Iron iodate (Fe(IO3)3) possesses a bandgap of 2.1 eV. CuFe2Ge2 has a bandgap of 0 eV. It is a metal.